Values from experiment

By experiment, one obtains for BaAg2Ge2 (I4/mmm) a unit cell of a = 4.58 Å, c = 10.69 Å, 22.4 Å³ per atom.